GdBrH₂ is a semiconductor. Its band gap is 2.66 eV. Gd₂S₃ is a semiconductor. Its band gap is 2.55 eV. GdMnO₃ has a 1.2 eV band gap. Gd has no band gap: it is a metal. The conduction band of CsCdGdSe₃ lies approximately 2.6 eV above its valence band. CsGdZnS₃ has a 3.7 eV band gap.